Going from ZnSnP14 to copper zinc silicon selenide, the bandgap rises from 1.6 eV to 2.2 eV.

The conduction band of ZnCr2Se4 lies about 1.28 eV above its valence band.

ZnYb2S4 ($E_g$ = 2.5 eV) is a semiconductor.

Zn0.05Cd0.95S is a semiconductor with a bandgap of about 2.48 eV.

The bandgap in RbZn2BO3Cl2 amounts to 6.26 eV.

Zn3WN4 is known to have a bandgap of 4.0 eV.

K2Zn3Se4 is characterized by a bandgap of 3.0 eV.

Zinc difluoride is an insulator with a bandgap of around 7.0 eV.

It takes 3.5 eV to lift an electron across the bandgap of zinc aluminum selenide (ZnAl2Se4).